What is the band gap of C16H24Cl4CuN2? It is 2.53 eV.

For diyttrium trichloride (Y2Cl3), $E_g$ = 1.14 eV.

What is the band gap of rubidium chloride? It is about 8.29 eV.

Chromium(III) oxychloride's band gap is 2.8 eV.

Cs3Sb0.48Bi1.52Cl9 has a band gap of 2.88 eV.

Gd3WO6Cl3 is a wide-gap material. Its band gap is around 3.65 eV.

Take the band gap of Hg3Bi2S2Cl8 to be 3.26 eV.

It takes approximately 4.79 eV to lift an electron across the band gap of potassium lead chloride.

CeIr2 has a band gap of 0 eV. It is a metal.

How wide is the band gap in CeOs4P12? It's 0.3 eV.